BMo2 is metallic, so its gap is 0 eV.

Another example is AgLu(MoO4)2, with a gap of around 3.08 eV.

Mo6S8Tb has no gap: it is a metal.

SmMo6S8 has no gap: it is a metal.

Pb0.4Ca0.3Sr0.3MoO4 has a gap of approximately 3.4 eV.

Mo3Ru has a gap of 0 eV. It is a metal.